The energy gap of Cs2Sn2IBr5 is 1.71 eV.

Cesium platinum iodide (Cs2PtI6) is characterized by an energy gap of approximately 1.3 eV.

The energy gap of BiBr0.5I0.5 is approximately 0.1 eV.

Tl4CdI6's energy gap is around 2.8 eV.